Reported measurements

| compound | formation enthalpy [kJ/mol], experimental |
|---|---|
| KAlH4 (Pnma) | -166.6 |
| Ni3Sn (P63/mmc) | -93.8 |
| NaH (Fm-3m, powder) | -56.31 |
| ReO3 (Pm-3m) | -588.6 |
| SrCl2H12O6 (P321) | -2624 |
| TeO2 (Pbca, powder, 298.15 K) | -320.7 |
| MgSO4 (Pnma, powder, 298.15 K) | -1285 |
| Zn3As2 (I41cd) | -136.4 |
| LiH2N (I-4, powder, 298.15 K) | -179.5 |
| CsO2 (I4/mmm, 298 K) | -286 |
| Ti3Al (P63/mmc) | -96 |
| LaCoO2.992 (R-3c, 298 K) | -1250 |